Some typical values of the energy gap are 0 eV for Ti₅Ge₃, 0 eV for V₁₁Ge₈, 2.0 eV for CuLa₃GeSe₇, 0 eV for Dy(FeGe)₂, 0.54 eV for magnesium germanide, 1.36 eV for iron germanium sulfide, 0 eV for RhGe₄, 3.16 eV for SrGeOSe₂, 2.54 eV for Li₂EuGeS₄ and 1.61 eV for Cu2CdGeS1.6Se2.4.